K7TaAs4
Band gap: 1.8 eV

zinc tantalate (ZnTa2O6)
Band gap: 4.36 eV